The conduction band of Cu₃LuS₃ lies about 1.5 eV above its valence band. How wide is the bandgap in La₃LuSe₆? It's around 1.26 eV.